{"formula": "SiBi12O20 (I23)", "source": "measured", "unit cell": "a = 10.104 Å, 15.63 Å³ per atom"}
{"formula": "CsAg2I3 (Pnma)", "source": "measured", "unit cell": "a = 13.74 Å, b = 6.23 Å, c = 11.08 Å, 39.52 Å³ per atom"}